In₂Au
Band gap: 0 eV

K₂Au₄CdS₄
Band gap: 2.79 eV

AuSn
Band gap: 0 eV

Ag₃AuSe₂
Band gap: 0.9 eV

CsAu(IO₃)₄
Band gap: 2.6 eV

UPt₄Au
Band gap: 0 eV